Laboratory data

According to lab measurements, Re7Zr3 (P63/mmc, hexagonal C14 Laves phase, 300 K) has a unit cell of a = 5.27 Å, c = 8.63 Å.

In the laboratory, FeI2 (P-3m1) shows a unit cell of c = 6.75 Å.